Dy4CrGa12 (Im-3m, 295 K) by measurement -> unit cell a = 8.572 Å, 18.53 Å³ per atom
Bi14PdBr16 (P-1) by measurement -> unit cell 35.04 Å³ per atom
KHS2O7 (P21/c) by measurement -> unit cell a = 7.167 Å, b = 10.436 Å, c = 8.288 Å
Ta0.9W0.1Se2 (R3m, 3-layer polytype) by measurement -> unit cell a = 3.422 Å, c = 19.186 Å
VAg2PO6 (C2/m) by measurement -> unit cell a = 12.431 Å, b = 6.298 Å, c = 6.3 Å
H3C2Cl3 (Pnma, 220 K) by measurement -> unit cell a = 11.552 Å, b = 8.007 Å, c = 5.873 Å, 16.98 Å³ per atom
CuH3C4I2N2 (P21/c, 293 K) by measurement -> unit cell 16.12 Å³ per atom
AgC3N3O (Pbca, 296 K) by measurement -> unit cell a = 7.986 Å, b = 11.546 Å, c = 10.306 Å, 14.85 Å³ per atom
Co0.81Ni2.19V2O8 (Cmce, 20 K) by measurement -> unit cell a = 5.954 Å, b = 11.409 Å, c = 8.253 Å
Nb2SB0.6C0.4 (P63/mmc, 293 K) by measurement -> unit cell a = 3.304 Å, c = 11.52 Å
Co5Fe4Ni (Im-3m) by measurement -> unit cell a = 2.843 Å
RbBa4Sb3O (I4/mcm) by measurement -> unit cell a = 8.937 Å